With a band gap of approximately 1.3 eV, Tl₃AsSe₃ is a semiconductor. The accepted value for the band gap of Ga0.938In0.062As0.059Sb0.941 is 0.64 eV. For Ba₂As₂S₅, $E_g$ = 2.02 eV. The band gap of BaFe₂As₂ is 0 eV, as it is metallic. LaRh₂As₂ is a metal, with no band gap. Cu₃AsS₄ possesses a band gap of around 1.24 eV.